The valence and conduction bands of ytterbium orthoaluminate are separated by approximately 5.0 eV. Take the energy gap of calcium metastannate to be approximately 4.4 eV. How wide is the energy gap in lanthanum oxybromide? It's 5.35 eV. ScCuCa0.01O2's energy gap is 3.91 eV. The valence and conduction bands of yttrium oxysulphide (Y2O2S) are separated by approximately 4.7 eV. It takes 3.37 eV to lift an electron across the energy gap of MgTi2(PO5)2.